The accepted value for the band gap of Ba₂SnS₅ is 2.38 eV.

Eg(BaZn(SeO₃)₂) = 3.8 eV.

BaHf0.176Zr0.824S3 has a 1.88 eV band gap.

Barium metal is metallic, so its band gap is 0 eV.